E_g(Bi2O2(BO2(OH))) = 2.85 eV. For La3SnGa5O14, E_g = 4.6 eV. La(OH)SO4 is known to have a band gap of 5.18 eV. Lead hafnium oxide (PbHfO3) exhibits a band gap of around 3.4 eV. Bi12SnO20 has a band gap of around 2.86 eV. Dibismuth trimolybdenum dodecaoxide (Bi2Mo3O12)'s band gap is 2.88 eV. Zn2In2O5's band gap is 2.9 eV. The accepted value for the band gap of Sr2GaO3CuS is approximately 2.43 eV. Copper scandium oxide is a wide-gap material with a band gap of 3.5 eV. Take the band gap of magnesia (MgO) to be 7.8 eV.